What is the band gap of HfRe2? It has none, as it is a metal.

The valence and conduction bands of HfSe3 are separated by around 1.02 eV.

What is the band gap of HfZn2? It has none, as it is a metal.

BaHfN2 is characterized by a band gap of approximately 2.17 eV.

The accepted value for the band gap of HfS2 is about 1.96 eV.

For Hf2Ge, the band gap is zero.

How wide is the band gap in Hf3SeS5? It's around 1.73 eV.

HfNb is a metal, with no band gap.

H2 is characterized by a band gap of 15.0 eV.

$E_g$(C18H42Bi2I9N3) = 2.02 eV.